K2Hg3Sn2S8
Band gap: 2.4 eV

KPAuSe3
Band gap: 1.93 eV